Li0.5Zn0.5Ge1.5Ga0.5N3
Band gap: 3.27 eV

BaSi₂O₂N₂
Band gap: 6.6 eV